According to lab measurements, HfS2 (P-3m1, in the basal plane) has an electronic permittivity of 6.3.
According to lab measurements, BN (P63/mmc, hexagonal (hBN), along c) has an electronic permittivity of 2.9.